For URu₄B₄, the band gap is zero. E_g(ruthenium tetraphosphide) = 0.38 eV. With a band gap of 0.8 eV, ruthenium diarsenide (RuAs₂) is a semiconductor. Al₂Ru has a 0.3 eV band gap.